PrOs4As12 is a metal, with no band gap. What is the band gap of PrCrO3? It is 3.2 eV. PrFeO3 possesses a band gap of around 1.99 eV. PrAu2Si2 is a metal, with no band gap.